The accepted value for the band gap of Bi12TiO20 is 3.1 eV.

Another example is CoTiO3, with a band gap of 2.25 eV.

Eg(La2Ti2O7) = 3.8 eV.

TiSe2 is characterized by a band gap of 0.08 eV.

The band gap of NiTi is 0 eV, as it is metallic.

For Fe2TiO5, the band gap is about 2.2 eV.